Experimental results

formula	unit cell (experimental)
Nb3RhSe6 (P6322)	a = 5.977 Å, c = 12.459 Å
ScAuGe (P63mc)	a = 4.308 Å, c = 6.846 Å
Sn0.6Ca0.4S (Fm-3m)	a = 5.75 Å
Ti2CuS4 (Fd-3m, 293 K)	a = 10.006 Å, 17.89 Å³ per atom
Ca2MgSi2O7 (P-421m)	a = 7.834 Å, c = 5.008 Å, 12.81 Å³ per atom
La2Be2GeO7 (P-421m)	a = 7.695 Å, c = 4.968 Å, 12.26 Å³ per atom
ErCuSeO (P4/nmm)	a = 3.856 Å
ICl3 (P-1)	b = 5.71 Å